Laboratory data

Q: What unit cell has been measured for ScBiO3 (Pnma, 300 K)?
A: a = 11.677 Å, b = 16.163 Å, c = 5.824 Å, 13.74 Å³ per atom.

Task: give the experimental result for CsCa0.98Tm0.02Br1.8I1.2 (Pm-3m).
Answer: unit cell a = 5.865 Å

Task: give the experimental result for Zn0.9919Cd0.0081S (F-43m, 298 K).
Answer: unit cell a = 5.412 Å

Q: What unit cell has been measured for K3NbAs2O9 (Pnma)?
A: a = 22.389 Å, b = 5.436 Å, c = 7.87 Å, 15.96 Å³ per atom.

Task: give the experimental result for RbFeP2O7 (P21/c, 293 K).
Answer: unit cell 13.55 Å³ per atom

Q: What unit cell has been measured for Sr2IrO4 (I41/acd, powder, 300 K)?
A: a = 5.497 Å, c = 25.791 Å.

Task: give the experimental result for C4H2CrO4P (Cmce, 123 K).
Answer: unit cell a = 12.255 Å, b = 11.595 Å, c = 9.72 Å, 14.39 Å³ per atom

Q: What unit cell has been measured for Zr5AlSn3 (P63/mcm)?
A: a = 8.655 Å, c = 5.871 Å.

Q: What unit cell has been measured for C18H12 (P-1, powder, 295 K)?
A: a = 6.064 Å, b = 7.943 Å, c = 12.65 Å.

Task: give the experimental result for YbNi2 (Fd-3m, cubic Laves phase C15, 300 K).
Answer: unit cell a = 7.096 Å

Task: give the experimental result for PH15C6SO5 (P21/c, 293 K).
Answer: unit cell 9.98 Å³ per atom

Q: What unit cell has been measured for Sn (I41/amd)?
A: a = 5.832 Å, c = 3.181 Å, 27.05 Å³ per atom.

Q: What unit cell has been measured for SnS (Fm-3m)?
A: a = 5.8 Å, 24.39 Å³ per atom.

Task: give the experimental result for LiGaO2 (Pna21, powder, beta, orthorhombic, Pna2_1 setting).
Answer: unit cell a = 5.406 Å, b = 6.38 Å, c = 5.013 Å

Task: give the experimental result for In0.97476Sn0.02524 (I4/mmm, 78 K).
Answer: unit cell c = 4.967 Å

Task: give the experimental result for LiMnBO3 (P-6).
Answer: unit cell a = 8.172 Å, c = 3.147 Å, 10.11 Å³ per atom

Q: What unit cell has been measured for BaH2N2O5 (P65)?
A: a = 7.075 Å, c = 17.891 Å, 12.93 Å³ per atom.

Q: What unit cell has been measured for Yb0.92Sc1.10Al5.98 (Pm-3m)?
A: a = 4.131 Å.

Task: give the experimental result for Na5AuSe12 (P21).
Answer: unit cell 26.40 Å³ per atom

Task: give the experimental result for Cu2GeS1.8Se1.2 (Imm2).
Answer: unit cell a = 11.541 Å, b = 3.839 Å, c = 5.326 Å

Task: give the experimental result for NaYF4 (Fm-3m).
Answer: unit cell a = 5.47 Å

Q: What unit cell has been measured for SiAg5 (P63/mmc)?
A: a = 2.87 Å, c = 4.52 Å.

Task: give the experimental result for HoFeO3 (Pnma, powder, orthorhombic perovskite, Pnma setting, 300 K).
Answer: unit cell a = 5.591 Å, b = 7.602 Å, c = 5.278 Å

Task: give the experimental result for KGe3As3 (Pnma).
Answer: unit cell a = 9.993 Å, b = 3.766 Å, c = 18.607 Å

Q: What unit cell has been measured for C5H3ClNO2 (C2/m, 293 K)?
A: 12.38 Å³ per atom.

Task: give the experimental result for C38H52N2S2 (P-1, 100 K).
Answer: unit cell b = 11.566 Å

Q: What unit cell has been measured for CoBiPO5 (P21/c)?
A: 12.66 Å³ per atom.

Q: What unit cell has been measured for La0.5Sr0.4Ca0.1FeO3 (R-3c)?
A: a = 5.498 Å, c = 13.435 Å.

Task: give the experimental result for Bi0.84Sb0.16 (R-3m, rhombohedral A7).
Answer: unit cell a = 4.524 Å, c = 11.816 Å

Task: give the experimental result for Ba7Li2P12Pb2O40 (P-1, 296 K).
Answer: unit cell 14.33 Å³ per atom

Q: What unit cell has been measured for Sr2Sb2O7 (Imma, powder)?
A: a = 7.456 Å, b = 10.371 Å, c = 7.686 Å.

Task: give the experimental result for Ag3As0.15Sb0.85S3 (R3c, 299 K).
Answer: unit cell a = 11.02 Å